Eg(CsDyZnS3) = 3.84 eV.

Another example is Cu3DyS3, with a band gap of about 1.6 eV.

Dysprosium orthovanadate (DyVO4) is a wide-gap material. Its band gap is 3.72 eV.

With a band gap of about 0.31 eV, Dy4Ti(SeO)4 is a narrow-gap material.

What is the band gap of dysprosium nickel borocarbide? It has none, as it is a metal.

ZnDy2S4 has a 3.1 eV band gap.

Dysprosium oxide chloride (DyOCl) is characterized by a band gap of 5.72 eV.

DyV2BiO8 exhibits a band gap of 2.66 eV.

Copper zinc germanium selenide is known to have a band gap of 1.63 eV.

Copper(II) pyrovanadate (Cu2V2O7) is a semiconductor with a band gap of 2.2 eV.